Band gap
- PrScO3: 4.74 eV
- CeORuP: 0 eV
- La2MoO6: 3.65 eV
- AgBiO3: 0.87 eV